Reported measurements

In the laboratory, CsAlF4 (I-4c2) shows a unit cell of a = 11.81 Å, c = 13.374 Å, 15.54 Å³ per atom.